What is the band gap of SrCaTa2(NO2)2? It is 2.35 eV.

Sr1.3Pb0.7GeSe4 has a band gap of 1.65 eV.

SrNb2O6 possesses a band gap of 4.18 eV.

Sr2SiS4 has a band gap of around 4.35 eV.

With a band gap of 0.89 eV, Sr3.00N0.97O0.050Bi1.060 is a semiconductor.

Sr2MgMoO6 possesses a band gap of approximately 2.7 eV.